It takes around 3.1 eV to lift an electron across the gap of CsMoO3(IO3).

Take the gap of Cs2SnI2Cl2 to be around 2.62 eV.

The valence and conduction bands of YCrB4 are separated by approximately 0.2 eV.

SrCrO4 has a 2.44 eV gap.

Cr23C6 is a metal, with no gap.

Cr2B5 is a metallic conductor, and has no gap.